The forbidden gap of Ba2LaBiO6 is around 1.6 eV.

Disilver carbonate (Ag2CO3) is characterized by a forbidden gap of 2.5 eV.

The accepted value for the forbidden gap of YTiO3 is about 1.0 eV.

Nd3WO6Cl3's forbidden gap is approximately 3.66 eV.